Reported measurements

As measured, C (P63/mmc, polycrystal) is found to have a Vickers hardness of 114 GPa. Pt0.965Al0.035 (Fm-3m, load 9.81 N) was studied experimentally, and its Vickers hardness equals 0.706 GPa. Hg3Te2Cl2 (I213, load 0.196 N) was studied experimentally, and its Vickers hardness equals 0.82 GPa. Mn2AlB2 (Cmmm, polycrystal, 97.2% dense, load 9.8 N) was studied experimentally, and its Vickers hardness equals 8.7 GPa. As measured, PbCO3 (Pnma, load 0.98 N) is found to have a Vickers hardness of 2.49 GPa. LiNbO3 (R3c, (0001) face) was studied experimentally, and its Vickers hardness equals 4.5 GPa. As measured, Ti2AlC0.5N0.5 (P63/mmc) is found to have a Vickers hardness of 5.5 GPa. Fe2O3 (R-3c, polycrystal) was studied experimentally, and its Vickers hardness equals 6.7 GPa. As measured, ZnAl2O4 (Fd-3m, polycrystal) is found to have a Vickers hardness of 11.6 GPa. B6O (R-3m, polycrystal, 99% dense) was studied experimentally, and its Vickers hardness equals 29.9 GPa. As measured, Ta0.9854Re0.0146 (Im-3m) is found to have a Vickers hardness of 1.38 GPa. HfNbTi (Im-3m, load 2.94 N) was studied experimentally, and its Vickers hardness equals 2.53 GPa. As measured, Cr23C6 (Fm-3m) is found to have a Vickers hardness of 16.2 GPa. TaNbC2 (Fm-3m, 98.7% dense, load 98 N) was studied experimentally, and its Vickers hardness equals 15.2 GPa. As measured, EuCeCuS3 (Pnma, polycrystal, load 0.196 N) is found to have a Vickers hardness of 2.4 GPa. LaRh3B (Pm-3m, polycrystal) was studied experimentally, and its Vickers hardness equals 4.2 GPa. As measured, Ag (Fm-3m) is found to have a Vickers hardness of 0.246 GPa. Hf0.039Mo0.961 (Im-3m, load 9.81 N, 300 K) was studied experimentally, and its Vickers hardness equals 2.95 GPa. As measured, TaSi2 (P6222) is found to have a Vickers hardness of 13 GPa. As measured, Tl9SbTe6 (I4/mcm, load 0.196 N) is found to have a Vickers hardness of 1 GPa. As measured, B3Os2 (P63/mmc) is found to have a Vickers hardness of 21.8 GPa. Cu (Fm-3m) was studied experimentally, and its Vickers hardness equals 0.362 GPa. AlV2C (P63/mmc, (0001) face, load 0.49 N) was studied experimentally, and its Vickers hardness equals 9.3 GPa. As measured, HfNbTa (Im-3m, load 2.94 N) is found to have a Vickers hardness of 3.14 GPa.